formula	value (experimental) [eV]
AlAs (F-43m, film): Activation energy for thermal emission of electrons from the DX centre (deep state of the Si donor, on the Al site rather than the As site) in Si-doped AlAs; it is the level depth plus the capture barrier	0.42
InSb (F-43m): Activation energy for nitrogen diffusion in InSb1-xNx made by nitrogen implantation, from depth profiles after anneals at 250-350 degC (±0.04 eV); the authors attribute it to interstitial N, with about 62% of the N in In-N bonds	0.55
SrO (Fm-3m): Approximate photon energy of the optical absorption that the neutral oxygen vacancy (F centre, two trapped electrons) adds inside the band gap of SrO	2.4
CdTe (F-43m): Thermal activation energy for electron emission to the conduction band from the dominant deep trap in Ga-doped CdTe, assigned to the Ga DX centre	0.33
GaN (P63mc, film): Photon energy at the maximum of the blue luminescence band from electrons recombining with holes on dilute Cd acceptors (Ga site) in wurtzite GaN, at low temperature	2.7
CdF2 (Fm-3m): Approximate thermal binding energy of the deep, two-electron (DX-like) state of dilute In in semiconducting CdF2, counted downward from the conduction-band bottom; from the measured temperature dependence of the deep and shallow state populations	0.17
C (Fd-3m): Photon energy of the zero-phonon line of the ND1 band, the internal optical excitation of the negatively charged carbon vacancy in diamond	3.15
HfO2 (P21/c, nanostructure): Binding energy of a hole trapped at a dilute Cd2+ acceptor on the Hf site of nanocrystalline monoclinic HfO2 (positive means bound; approximate), from a two-state trapping fit to the temperature dependence of the hole-free Cd fraction	0.85